Cobalt monogermanide is a metal (Eg = 0 eV).

For La(CoB)2, the bandgap is zero.

UCo2Ge2 is metallic, so its bandgap is 0 eV.

For BaCo2Al9, the bandgap is zero.

Co2Sc is a metallic conductor, and has no bandgap.

With a bandgap of 1.82 eV, Co(SbO3)2 is a semiconductor.

The bandgap of CoBi is 0 eV, as it is metallic.

The bandgap of FeCo is 0 eV, as it is metallic.

Ba2CoWO6 is a semiconductor. Its bandgap is 2.46 eV.

Sc3CoC4 is a metallic conductor, and has no bandgap.